{"formula": "C7H9BrIN (P-1, 120 K)", "source": "experimental", "unit cell": "12.2 Å³ per atom"}
{"formula": "YbMg2Bi2 (P-3m1, 173 K)", "source": "experimental", "unit cell": "a = 4.73 Å, c = 7.65 Å, 29.6 Å³ per atom"}
{"formula": "In0.8Sn0.188Pd3.012 (I4/mmm)", "source": "experimental", "unit cell": "a = 4.11 Å, c = 7.44 Å"}
{"formula": "Pu3In (Pm-3m)", "source": "experimental", "unit cell": "a = 4.7 Å"}
{"formula": "Sr4LiB3N6 (Im-3m)", "source": "experimental", "unit cell": "a = 7.46 Å, 14.8 Å³ per atom"}
{"formula": "Ti4AlN3 (P63/mmc)", "source": "experimental", "unit cell": "a = 2.99 Å, c = 23.4 Å, 11.3 Å³ per atom"}
{"formula": "Ba0.307Eu0.692Ti1.01O2.95 (Pm-3m)", "source": "experimental", "unit cell": "a = 3.93 Å"}
{"formula": "TeP4H26N4O20 (P21/c)", "source": "experimental", "unit cell": "9.3 Å³ per atom"}